With a bandgap of about 1.97 eV, BaPd(IO₃)₄ is a semiconductor.

Ba4Hf1.056Zr2.944S12 has a 1.88 eV bandgap.

It takes 1.36 eV to lift an electron across the bandgap of Ba₂YInTe₅.

BaNi₂As₂ is metallic, so its bandgap is 0 eV.